Table 8. Forbidden gap of some solids
Material	Eg (eV)
CsGeB3O7	5.76
UB12	0
DyNi2B2C	0
BTa2	0